LiSAF (LiSrAlF₆) ($E_g$ = 10.4 eV) is an insulator.

For Pd₂ZrAl, the band gap is zero.

$E_g$(strontium monoaluminate) = 6.5 eV.

Cobalt aluminide (CoAl) is a metallic conductor, and has no band gap.

Copper aluminum telluride is known to have a band gap of 2.06 eV.

The valence and conduction bands of Al0.8Ga0.2Sb are separated by 1.49 eV.